The band gap is 2.3 eV for cupric tungstate (CuWO4) and 3.13 eV for NaBiMo1.5W0.5O8.